- LiAlH4 (P21/c, 298.15 K): standard entropy (measured) 78.72 J/(mol K)
- YCl3 (C2/m, 298.15 K): standard entropy (measured) 151.4 J/(mol K)
- FeAl2O4 (Fd-3m, polycrystal, 298.15 K): standard entropy (measured) 113.9 J/(mol K)
- In2S3 (I41/amd, 298.15 K): standard entropy (measured) 163.6 J/(mol K)
- MnAl2O4 (Fd-3m, 298.15 K): standard entropy (measured) 118.7 J/(mol K)
- KMnO4 (Pnma, 298.15 K): standard entropy (measured) 171.7 J/(mol K)
- NbO2 (I41/a, 298.15 K): standard entropy (measured) 54.51 J/(mol K)
- Ag7AsS6 (P213, give or take 1.4, at 298 K, by electromotive force measurements): standard entropy (measured) 594 J/(mol K)